Pb0.1Cd0.9I2 has a 2.96 eV band gap. Eg(potassium lead chloride (KPb2Cl5)) = 4.79 eV. The band gap in Mg3Pb3TeP2O14 amounts to about 4.96 eV. Ta3Pb is a metal, with no band gap. PbTe0.6Se0.35S0.05 exhibits a band gap of 0.31 eV. Another example is Pb0.8Sn0.2Te, with a band gap of approximately 0.2 eV. What is the band gap of CsPbBr0.6Cl2.4? It is 2.79 eV. Lead hafnate is characterized by a band gap of 3.4 eV. Pb4SCl6 has a band gap of 2.5 eV. The valence and conduction bands of Pb0.94Ge0.06Se are separated by around 0.28 eV.